It takes about 0.3 eV to lift an electron across the energy gap of P (black). How wide is the energy gap in InP? It's 1.35 eV. What is the energy gap of As0.72P0.28? It is approximately 0.17 eV. The energy gap in EuMn2P2 amounts to 0.68 eV. CeZn3P3 possesses an energy gap of around 0.37 eV. $E_g$(RuP4) = 0.38 eV.